OsMo has a gap of 0 eV. It is a metal. OsTi is metallic, so its gap is 0 eV. Cr₃Os has a gap of 0 eV. It is a metal. For Os₂Sc, the gap is zero. KOs₂O₆ is a metal, with no gap. Osmium disulfide has a gap of 2.0 eV. The gap of LaOs₂ is 0 eV, as it is metallic. What is the gap of Os₂Lu? It has none, as it is a metal. How wide is the gap in NaOsO₃? It's around 0.1 eV. Sb₂Os exhibits a gap of 0.2 eV.